| Crystal | Energy gap (eV) |
|---|---|
| Co₂Ge | 0 |
| Ni(HO)₂ | 3.5 |
| Cu₆Si₆O₂₄H₁₂ | 3.8 |
| C₂₀H₆F₁₂N₂S₂ | 2.91 |